Potassium triniobate (KNb3O8) is a wide-gap material. Its band gap is 3.7 eV. KThCuS3 is a semiconductor. Its band gap is about 2.95 eV. K2Sn2S8 possesses a band gap of about 2.16 eV. Consider K0.5Bi0.5TiO3, which has a band gap of approximately 3.01 eV.